Another example is CuSbPbS1.5Se1.5, with a band gap of 1.06 eV.

Ba₃SnSb₂Se₈ is characterized by a band gap of about 0.97 eV.

The valence and conduction bands of KEuPSe₄ are separated by about 1.88 eV.

LaOCuSe is known to have a band gap of around 2.8 eV.